Reported measurements

Experiment gives Cs2CrH12S2O14 (P21/c, 293 K) a unit cell of 11.99 Å³ per atom.
Experiments find that LiCoPO4 (Pnma, 298 K) has a unit cell of a = 10.211 Å, b = 5.921 Å, c = 4.706 Å, 10.16 Å³ per atom.
Experiments find that AgRuF7 (P21/c) has a unit cell of 14.41 Å³ per atom.
Experiments find that SmMnSbO (P4/nmm) has a unit cell of a = 4.135 Å, c = 9.418 Å.
Experiment gives Ba6Ga2Co11O26 (P-3m1) a unit cell of a = 5.652 Å, c = 18.828 Å, 11.58 Å³ per atom.
Experiment gives SrMnV2Ag2O8 (C2/c) a unit cell of 13.45 Å³ per atom.
Experiments find that K3Pr(BO3)2 (Pnma, 296 K) has a unit cell of a = 9.094 Å, b = 7.172 Å, c = 11.231 Å.
Experiment gives Fe1.96Zn0.04O3 (R-3c, nanostructure) a unit cell of a = 5.043 Å.
Experiment gives UNi5Ge3 (Pnma) a unit cell of a = 19.14 Å, b = 3.916 Å, c = 6.746 Å, 14.04 Å³ per atom.
Experiment gives C6H11O5N (P1, 150 K) a unit cell of 8.15 Å³ per atom.
Experiment gives Sb2H18C6BrN (P21/c, 197 K) a unit cell of 11.77 Å³ per atom.
Experiments find that In0.973Te (Fm-3m) has a unit cell of a = 6.172 Å.
Experiment gives H5C5SN3O (P21/c, 298 K) a unit cell of 11.65 Å³ per atom.
Experiments find that CuFe0.5Cr0.5O2 (R-3m, 3-layer polytype) has a unit cell of a = 3.006 Å.
Experiments find that C16H16CdO10S (C2, 295 K) has a unit cell of 10.08 Å³ per atom.
Experiments find that ZnB4O7 (Cmcm) has a unit cell of a = 10.85 Å, b = 6.489 Å, c = 5.173 Å.